For CeNi2Sn2, the band gap is zero. Nb5GaSn2 has a band gap of 0 eV. It is a metal. The band gap in Si0.096Ge0.882Sn0.022 amounts to 0.74 eV. The band gap of Ge0.914Sn0.086 is about 0.59 eV. SnZr0.58Ti0.42Se3 is a semiconductor with a band gap of around 0.78 eV. Another example is Pb0.93Sn0.07Te, with a band gap of 0.16 eV. (K3I)SmB12(GaS4)3 has a band gap of 2.35 eV. How wide is the band gap in KSmGeSe4? It's approximately 2.2 eV. SmInO3 has a band gap of about 4.12 eV. Sm2Te3 is a semiconductor whose band gap is around 0.7 eV.